Table 2. Band gap of some solids
Material	$E_g$ (eV)
Rb2Hg6S7	1.55
mercury thiochromite	1.4
Hg3Se2Br2	2.22
K2Hg3Ge2S8	2.7
Hg2GeSe4	1.17
In0.8Ga1.2HgSe4	1.89
K2HgSnSe4	2.01
Ag6HgSiSe6	1.0
mercury	0
Hg3In2Te6	0.72